Consider cobalt chromite (CoCr2O4), which has a bandgap of approximately 2.5 eV.

The conduction band of Cs3Sb1.86Bi0.14Cl9 lies 2.88 eV above its valence band.